| Compound | Band-gap energy (eV) |
|---|---|
| CoAl | 0 |
| UCoGa | 0 |
| CoBi₃ | 0 |
| CoSbS | 0.69 |
| CoGe₂ | 0 |
| Ti₂Co | 0 |
| Co₂O₃ | 1.8 |
| CoTa₂O₆ | 3.22 |
| U₃Sb₄Co₃ | 0 |
| Cr₂O₃ | 3.4 |